GePdYb has a band gap of 0 eV. It is a metal. Li2Pd3B has a band gap of 0 eV. It is a metal. For La3Pd5Si, the band gap is zero. For Ca3Pd4Bi8, the band gap is zero. What is the band gap of CePd2Al3? It has none, as it is a metal. The band gap of PdSe is around 0.2 eV.